For LaOI, Eg = 4.82 eV. What is the bandgap of LaRhP? It has none, as it is a metal. The conduction band of Sr0.95La0.05TiO3 lies about 3.02 eV above its valence band. BaLa2ZnO5's bandgap is 4.7 eV.